Some typical values of the band gap are 2.0 eV for BiOBr0.875I0.125, 0.7 eV for vanadium(III) iodide, 2.8 eV for Tl4CdI6 and 2.94 eV for RbPb2Br4I.